Laboratory data

According to lab measurements, FeRu (P63/mmc) has a unit cell of c = 4.2 Å.
According to lab measurements, Sr3GaN3 (P63/m, 235 K) has a unit cell of a = 7.58 Å, c = 5.41 Å, 19.2 Å³ per atom.
According to lab measurements, TbRuPO (P4/nmm) has a unit cell of c = 7.93 Å.
In the laboratory, AlPO4 (Iba2, 290 K) shows a unit cell of a = 14.77 Å, b = 27.64 Å, c = 8.36 Å, 17.8 Å³ per atom.
In the laboratory, Ho2Ge2O7 (Fd-3m, powder) shows a unit cell of a = 9.9 Å.
According to lab measurements, Yb2Sn2O7 (Fd-3m, powder) has a unit cell of a = 10.28 Å.
According to lab measurements, Na2LuC2O6F (C2/c, 293 K) has a unit cell of 12.5 Å³ per atom.
In the laboratory, Mn0.4Fe0.6NiGe (P63/mmc, 300 K) shows a unit cell of a = 4.07 Å, c = 5.2 Å.
According to lab measurements, C12H10Hg (P21/c, 120 K) has a unit cell of 10.4 Å³ per atom.
In the laboratory, RhO2F6 (P-1) shows a unit cell of 12.9 Å³ per atom.
In the laboratory, Si8BNO18 (P21/c) shows a unit cell of 17.2 Å³ per atom.
In the laboratory, K2FeF5 (Pnma, powder) shows a unit cell of a = 7.4 Å, b = 5.68 Å, c = 11.54 Å.
According to lab measurements, NaLiTe (Pnma, powder) has a unit cell of b = 4.62 Å.
According to lab measurements, Ge1.928Sb1.82Te4.64Pb0.613 (P-3m1, film) has a unit cell of a = 4.26 Å.
In the laboratory, La3Ni3Si2 (Pnma, Ce3Rh3Si2 type, orthorhombic, Pnma setting, 300 K) shows a unit cell of a = 7.5 Å, b = 14.32 Å, c = 6.15 Å.
In the laboratory, MnCuSb (F-43m, powder) shows a unit cell of a = 6.09 Å.
In the laboratory, Bi2P3Se9 (P-1, 293 K) shows a unit cell of 26.3 Å³ per atom.
In the laboratory, PbGa2S4 (Fddd) shows a unit cell of a = 20.71 Å, b = 20.38 Å, c = 12.16 Å.
In the laboratory, BaCeO3 (Pnma) shows a unit cell of a = 6.25 Å, b = 8.79 Å, c = 6.23 Å, 17.1 Å³ per atom.
According to lab measurements, Sr3.00N0.97O0.050Bi1.060 (Pm-3m) has a unit cell of a = 5.21 Å.
In the laboratory, Ti6AlSiC4 (P63/mmc) shows a unit cell of a = 3.07 Å.
According to lab measurements, C9H11CuI2N2 (P42, 223 K) has a unit cell of a = 14.02 Å, c = 6.66 Å, 13.1 Å³ per atom.
In the laboratory, Cu13Ge3WS16 (P-43n, 293 K) shows a unit cell of a = 10.61 Å, 18.1 Å³ per atom.
In the laboratory, CdRh2O4 (Fd-3m, powder) shows a unit cell of a = 8.73 Å.